Reported measurements

| compound | value [cm-1], experimental |
|---|---|
| CdSe (F-43m, nanostructure, 0.9 nm, 77 K): Raman frequency of the CdSe-like LO phonon with 50% of the Se replaced by S, down from 203.7 cm-1 in pure CdSe (0.9 nm nanoplatelets, 77 K) | 196.1 |
| HfN (Fm-3m): Raman peak of the optical (nitrogen) phonon band, which follows the phonon density of states, under 21 GPa of compression without a pressure medium; up from 521 cm-1 at zero pressure | 564 |
| BaLiF3 (Pm-3m): Peak energy of the Co2+ d-d absorption band from the high-spin 4T1(F) ground state up to 4T2(F), in BaLiF3 with 0.44 mol% Co presumed on the Li site | 8264 |
| AgTe3I (Pmna, 295 K): Wavenumber of the lower of two Se-Te ring-stretching Raman bands that appear at room temperature when one third of the Te is replaced by Se (AgISeTe2); it is absent in pure AgTe3I | 204 |
| MnF2 (P42/mnm): Depth (±100 cm-1) of the deep luminescence trap for Mn2+ excitons in MnF2 containing oxygen impurity, positive meaning below the intrinsic exciton level; the same trap was found in five samples of different oxygen content (amounts not stated in the abstract). It is an exciton trap, not a charge transition level | 1200 |
| HfN (Fm-3m): Raman peak of the optical (nitrogen) phonon band, which follows the phonon density of states, under 10 GPa of compression without a pressure medium; up from 521 cm-1 at zero pressure | 528 |
| InAs (F-43m, film, 295 K): Approximate frequency (absolute, not a shift) of the InN-like transverse optical mode that appears when N replaces As in InAs, in layers with up to 3% N, at room temperature | 440 |
| CaSe (Fm-3m): Photon energy of the A-band emission (6s6p triplet down to the 6s2 1S0 ground state) of Bi3+ dopants in CaSe; Bi amount not stated | 20200 |
| InSb (F-43m): LO phonon frequency (not a shift) of the main reststrahlen band in InSb with 8% of the Sb replaced by As; reported as similar to that of pure InSb | 196 |
| TiO2 (I41/amd, film): frequency of the upper Eu transverse optical mode under in-plane tensile strains of 1.67% along a and 1.44% along b (435 cm-1 in an unstrained single crystal) | 424.9 |
| FePSe3 (R-3, nanostructure, 4 layers, 4 K): Frequency of the nearly degenerate Eg-derived in-plane Fe Raman phonon pair in four-layer FePSe3 in the antiferromagnetic state, with the coupling to the magnon taken out; 0.7 cm-1 lower than the 115.2 cm-1 of a 96 nm flake | 114.5 |
| CdSe (F-43m): Frequency of the CdTe-like transverse optical phonon, the lower of the two TO modes, in zinc-blende CdSe0.32Te0.68 (68% of the Se replaced by Te) | 140 |
| SiO2 (P3221, 293 K): Frequency of the strongest A1 Raman line of alpha-quartz-type Si1-xGexO2 at x = 0 (pure quartz, the reference for its softening with Ge) | 463.6 |
| CaF2 (Fm-3m): Approximate magnitude of the coupling (a partly quenched spin-orbit energy) between the different Jahn-Teller distortions of an O- ion substituting for F- in CaF2 | 0.15 |
| MoSe2 (R3m, 3-layer polytype, nanostructure, 3 layers): Approximate frequency of the lower interlayer shear mode in a three-layer 3R-stacked MoSe2 sheet, down from 18 cm-1 for the shear mode of two layers | 13 |
| CaSe (Fm-3m): Photon energy of the C excitation band (1S0 to 1P1, 6s2 to 6s6p) of Bi3+ dopants in CaSe, an absorption that Bi adds below the host's band edge; Bi amount not stated | 25970 |
| Ga2O3 (R-3c, film): Frequency of the second-lowest Eu infrared TO phonon of corundum Ga2O3 with 36% of Ga replaced by Al; up from 332.4 cm-1 with no Al | 359.5 |
| CaO (Fm-3m): Jahn-Teller tunnelling splitting (3 Gamma) of Ag2+ dopant ions in CaO: the height of the first excited vibronic singlet above the ground vibronic doublet | 3.9 |
| Cl2 (Cmce): Raman frequency of the intramolecular Cl-Cl stretching mode (vibron) of solid chlorine compressed to 42 GPa; approximate absolute frequency, not a shift | 550 |
| ZrN (Fm-3m): Frequency of the longitudinal acoustic band's Raman peak (phonon density-of-states maximum) under a pressure of 9.4 GPa, up from 232 cm-1 at 0.2 GPa | 243 |
| Ga2O3 (R-3c, film): Frequency of the upper A2u infrared TO phonon of corundum Ga2O3 with 54% of Ga replaced by Al; up from 547.1 cm-1 with no Al, towards 582.4 cm-1 in Al2O3. Printed as 571.(3); the uncertain last digit is left off | 571 |
| ScN (Fm-3m, film): Position of the upper of two disorder-activated optical Raman peaks (local modes at the Ti and Sc sites, not zone-centre phonons) of rocksalt Sc0.12Ti0.88N (88% of Sc replaced by Ti); it rises with Ti content, from about 570 cm-1 at 19% Ti | 640 |
| AgSbTe2 (P4/mmm, powder): Frequency of the lower of the two Raman modes of AgSbTe2 assigned to the cation-ordered R-3m structure (the P4/mmm structure has no Raman-active mode) | 114.7 |
| ZrN (Fm-3m): Frequency of the transverse acoustic band's Raman peak (phonon density-of-states maximum) under a pressure of 27 GPa, up from 179 cm-1 at 0.2 GPa | 196 |
| ScN (Fm-3m, film): Approximate position of the disorder-activated one-phonon acoustic Raman peak of rocksalt Sc0.81Ti0.19N (19% of Sc replaced by Ti); it rises with Ti content, to 310 cm-1 at 88% Ti | 200 |
| CdSe (F-43m, 300 K): LO phonon frequency of zincblende Cd1-xZnxSe at x = 0.94 (252.2 cm-1 in pure ZnSe; it rises with Zn content) | 248.4 |
| YVO4 (I41/amd): Raman V-O stretching frequency of YVO4 in the pressure-formed scheelite type (I41/a), down from 891 cm-1 in the zircon type (I41/amd) | 828 |
| LaVO4 (P21/c, powder): Position of the infrared V-O stretching peak assigned to nu1 in monoclinic La0.9Ca0.1VO4 (nominally 10% of La replaced by Ca); it is lower than the 880 cm-1 of undoped LaVO4 in the same work, and is one of several overlapping peaks in a broad band | 874 |
| AsI3 (R-3, powder, 295 K): Frequency of the Eg As-I stretching Raman mode under a pressure of 18.7 kbar at room temperature; it softens from 207.5 cm-1 at ambient pressure | 198.5 |
| NaCl (Fm-3m): Frequency of the far-infrared resonant mode induced by an isolated F ion substituting for Cl in NaCl, in the dilute limit (an absolute frequency, not a shift) | 59.5 |
| LiNbO3 (R3c): Crystal-field parameter Dq of the 3d levels of a Co2+ dopant ion in LiNbO3 (the octahedral t2g-eg splitting is 10 Dq), from its optical absorption bands; a single-ion level splitting, not a change of the band gap | 900 |
| ZrN (Fm-3m): Frequency of the lower (transverse) acoustic peak in the density-of-states-like Raman spectrum of ZrN compressed to 32 GPa, up from 179 cm-1 at 0.2 GPa (no pressure medium) | 201 |